Values from experiment

Mo2C (Pbcn, powder): Resistance of the cell volume to pressure: zero-pressure bulk modulus K0 = -V dP/dV from X-ray compression data, with K0' = 6.2(3). Positive means the volume shrinks as pressure rises; uncertainty 5 GPa | experimental | value 307 GPa
Y2O3 (C2/m, powder, 295 K): Zero-pressure bulk modulus K0 of monoclinic B-type Y2O3 from the fall of its volume under hydrostatic pressure at room temperature (second-order Birch-Murnaghan fit, K0' fixed at 4, V0 = 69.0 Å3 per formula unit) | experimental | value 159 GPa
Li2IrO3 (Fddd, powder, hyperhoneycomb beta polymorph, orthorhombic): incommensurate magnetic order to partially frozen spin liquid, first order | experimental | value 1.4 GPa
Sb2S3 (Pnma, powder, orthorhombic Pnma, 300 K): second-order isostructural transition, attributed to electronic topological transition | experimental | value 5 GPa
Mg2Si (Fm-3m, 295 K): Pressure at which cubic antifluorite Mg2Si (Fm-3m) transforms to the orthorhombic anti-cotunnite phase (Pnma) on compression at room temperature; first order and reversible | experimental | value 7.5 GPa
Bi2Se3 (R-3m, powder): Onset pressure, on compression at room temperature, of the structural transition from rhombohedral R-3m to monoclinic C2/m | experimental | value 9.7 GPa
KBe2BO3F2 (R32, powder, 295 K): Zero-pressure bulk modulus from a second-order Birch-Murnaghan fit to the cell volume under hydrostatic pressure from ambient to 9.7 GPa (fitted V0 = 320 A^3) | experimental | value 32 GPa
PbSe (Fm-3m, 295 K): Pressure of the transition of PbSe from rock salt (B1) to the orthorhombic intermediate phase on compression at room temperature | experimental | value 4.5 GPa
LuVO4 (I41/a): Pressure at which scheelite-type LuVO4 transforms to the monoclinic fergusonite structure on compression | experimental | value 21 GPa